The bandgap of RuSb is 0 eV, as it is metallic.

Potassium vanadium antimonide is a metal, with no bandgap.

The conduction band of GeSbBiTe₄ lies about 0.2 eV above its valence band.

What is the bandgap of KHgSb? It is 0.2 eV.